Some typical values of the band gap are 3.2 eV for Ba₂NiWO₆, 3.89 eV for Li0.062Ni0.938O, 4.0 eV for La₂NiO₄ and 3.5 eV for Ni(HO)₂.